Table 6. Band gap of some solids
Material	Eg (eV)
Li0.5Ag0.5GaSe2	2.2
LiNb0.25Ta0.75O3	4.18
Li₂CoSn₃S₈	1.36
Li₃InP₂	1.99
Li0.062Ni0.938O	3.89
Rb₂LiVO₄	3.8
LiInSe₂	2.86
LiBr	7.6
LiB₃O₅	7.78
Li₂TiTeO₆	3.67